Measured properties

| formula | value [1e-5 A/K], experimental |
|---|---|
| MnAu2 (I4/mmm, polycrystal, 80 to 300 K): Mean growth of the c lattice constant per kelvin from 80 to 300 K under 10 kbar of hydrostatic pressure, about half the rate at ambient pressure | 8.3 |